When Fe3(PO4)2 (P21/c, powder, 10.1 K) is measured, the unit cell is a = 6.01 Å, b = 4.77 Å, c = 10.41 Å.
Researchers measured CeNi2Si2 (I4/mmm, polycrystal) and found that its unit cell is a = 4.04 Å, c = 9.58 Å.
Researchers measured VMo2S4 (C2/m) and found that its unit cell is 16.0 Å³ per atom.
Researchers measured CdSe0.6S0.4 (P63mc) and found that its unit cell is a = 4.23 Å.
Researchers measured SiBr2 (C2/c, 250 K) and found that its unit cell is 34.4 Å³ per atom.
Researchers measured WTe2 (Pmn21, monolayer, 1T' monolayer) and found that its unit cell is b = 6.3 Å.
When LiAlSe2 (Pna21, powder) is measured, the unit cell is b = 8.26 Å.
Researchers measured NaGdH2S2O9 (P3221, 296 K) and found that its unit cell is a = 6.88 Å, c = 12.77 Å, 11.6 Å³ per atom.
Researchers measured SnO2 (P42/mnm) and found that its unit cell is a = 4.74 Å, c = 3.2 Å, 12.0 Å³ per atom.
Researchers measured LiBeAs (P4/nmm) and found that its unit cell is a = 3.75 Å, c = 6.22 Å.
Researchers measured MgSiO3 (Pnma) and found that its unit cell is a = 4.93 Å, b = 6.9 Å, c = 4.78 Å, 8.1 Å³ per atom.
Researchers measured K2NaAlF6 (Fm-3m) and found that its unit cell is a = 8.12 Å, 13.4 Å³ per atom.
Researchers measured U2Rh2Sn (P4/mbm) and found that its unit cell is c = 3.62 Å.
Researchers measured C16H8Br6IS12 (P-1, 293 K) and found that its unit cell is 17.4 Å³ per atom.
Researchers measured La2ZrS5 (Pnma, 100 K) and found that its unit cell is a = 11.48 Å, b = 8.2 Å, c = 7.38 Å, 21.7 Å³ per atom.
Researchers measured TiI0.917N (Pmmn) and found that its unit cell is b = 3.94 Å.
Researchers measured FeSe (P4/nmm, powder, tetragonal anti-PbO type) and found that its unit cell is a = 3.77 Å, c = 5.52 Å.
When TiOCl (Pmmn, powder, orthorhombic layered, 293 K) is measured, the unit cell is a = 3.79 Å.
Researchers measured Li2Fe(SO4)2 (P21/c, powder, 10 K) and found that its unit cell is a = 4.98 Å, b = 8.19 Å, c = 8.81 Å.
Researchers measured C14H2Br2F6N4 (P-1, 100 K) and found that its unit cell is a = 9.55 Å, b = 10.67 Å, c = 11 Å.
Researchers measured ThAu2 (P6/mmm) and found that its unit cell is a = 4.74 Å, c = 3.4 Å, 22.1 Å³ per atom.
When Ca3WO6 (P21/c, powder) is measured, the unit cell is a = 5.55 Å, b = 5.81 Å.
When Zn2P2H2CO7 (C2/c, 296 K) is measured, the unit cell is 11.8 Å³ per atom.
Researchers measured TmN (Fm-3m, powder) and found that its unit cell is a = 4.81 Å.